Values from experiment

compound & method & unit cell \\
\hline
NiPS3 (C2/m) & experiment & c = 6.632 Å \\
Ce3Ni2B2N2.7 (I4/mmm, 295 K) & experiment & a = 3.57 Å, c = 20.25 Å \\
HoSe (Fm-3m) & experiment & a = 5.666 Å, 22.74 Å³ per atom \\
CsIrF6 (R-3, powder) & experiment & c = 8.08 Å \\
ZnH7C2Se3NO8 (P-1, 293 K) & experiment & 10.74 Å³ per atom \\
LiC5O4NH8 (P1, 143 K) & experiment & 8.31 Å³ per atom \\
Bi2Pd (C2/m) & experiment & a = 12.74 Å, b = 4.25 Å, c = 5.665 Å \\
Ga2Te3H6O12 (R3c, 295 K) & experiment & a = 9.54 Å, c = 20.347 Å, 11.62 Å³ per atom \\
Gd6FeBi2 (P-62m, 250 K) & experiment & a = 8.356 Å, c = 4.235 Å, 28.46 Å³ per atom \\
RbCaZrF7 (Cmcm, powder) & experiment & c = 8.485 Å \\
NiH6C6N4 (Pbcn, 293 K) & experiment & a = 7.388 Å, b = 8.755 Å, c = 10.489 Å, 9.98 Å³ per atom \\
VPt3 (Pm-3m) & experiment & a = 3.879 Å, 14.59 Å³ per atom \\
Ru0.76Au0.24 (P63/mmc, nanostructure, 303 K) & experiment & a = 2.754 Å \\
MoCl3 (C2/m, powder, 300 K) & experiment & a = 6.112 Å, b = 9.782 Å, c = 6.315 Å \\
InPt5P (P4/mmm, powder, tetragonal 1-5-1 layered structure, 300 K) & experiment & a = 3.947 Å, c = 6.974 Å \\
Li2Lu3Ge3 (Cmcm) & experiment & a = 3.959 Å, b = 10.475 Å, c = 14.052 Å, 18.21 Å³ per atom \\
CaIrO3 (Cmcm, 293 K) & experiment & a = 3.136 Å, b = 9.883 Å, c = 7.299 Å, 11.31 Å³ per atom \\
MnH4N2 (I41/acd) & experiment & a = 10.185 Å, c = 20.349 Å, 9.42 Å³ per atom \\
NdP5O14 (P21/c, 250 K) & experiment & 12.82 Å³ per atom \\
ZrTc2 (P63/mmc) & experiment & a = 5.218 Å, c = 8.653 Å, 17.01 Å³ per atom \\
ThSiO4 (P21/c) & experiment & 12.38 Å³ per atom \\
Li2MgCl4 (Fd-3m, powder, inverse spinel) & experiment & a = 10.401 Å \\
MnS (Fm-3m, rock salt) & experiment & a = 5.224 Å \\
Sr2MnGaO4.78F1.22 (P4/mmm) & experiment & a = 3.856 Å, c = 7.783 Å \\